Zr0.25Nb0.75 is a metallic conductor, and has no band gap.

How wide is the band gap in Ba2Hf0.96Zr1.04S6? It's approximately 1.92 eV.

How wide is the band gap in KZrCuS3? It's 1.4 eV.

OsSiZr is a metal (Eg = 0 eV).